Bi₁₂SiO₂₀ is known to have an energy gap of about 3.25 eV. For BiPt, the energy gap is zero. Take the energy gap of CuBiSeCl₂ to be 1.33 eV. Bi₃Sr is a metal, with no energy gap. BiCoO₃ possesses an energy gap of 1.7 eV. How wide is the energy gap in Cd₂BiVO₆? It's around 2.78 eV.